Q: What unit cell has been measured for H6C2I2N (P-1, 295 K)?
A: 14.74 Å³ per atom.

Q: What unit cell has been measured for Nb2Tl4Se11 (P-1, 295 K)?
A: 27.89 Å³ per atom.

Q: What unit cell has been measured for CsCd(NO2)3 (R3, powder)?
A: a = 7.72 Å.

Task: give the experimental result for LaCrO3 (Pm-3m).
Answer: unit cell a = 3.9 Å, 11.86 Å³ per atom

Q: What unit cell has been measured for CH7N7O4 (Pc, 293 K)?
A: c = 13.938 Å.

Task: give the experimental result for SrRh2As2 (I4/mmm).
Answer: unit cell a = 4.112 Å, c = 11.431 Å

Q: What unit cell has been measured for PrNi5Sn (P63/mmc)?
A: c = 19.794 Å.

Task: give the experimental result for Co2N (Pnnm, powder).
Answer: unit cell a = 4.606 Å

Q: What unit cell has been measured for K3SbO3 (P213, 293 K)?
A: a = 8.352 Å, 20.81 Å³ per atom.

Task: give the experimental result for MgTi0.96Sn0.04O3 (R-3).
Answer: unit cell a = 5.053 Å, c = 13.897 Å

Q: What unit cell has been measured for CaSr2Fe2O5Cu2Se2 (I4/mmm, 300 K)?
A: a = 3.937 Å, c = 26.654 Å.

Task: give the experimental result for Ca2SiO4 (P21/c).
Answer: unit cell b = 6.76 Å

Task: give the experimental result for K2CuH12S2O14 (P21/c).
Answer: unit cell 10.56 Å³ per atom

Task: give the experimental result for ReRh (P63/mmc).
Answer: unit cell a = 2.73 Å, c = 4.354 Å

Task: give the experimental result for CuC2O3N9H9Cl2 (P-1, 296 K).
Answer: unit cell 11.00 Å³ per atom

Task: give the experimental result for Nd4Mn2Cd0.98Ge1.46Si2.54 (C2/m, 296 K).
Answer: unit cell a = 16.182 Å, b = 4.287 Å, c = 7.286 Å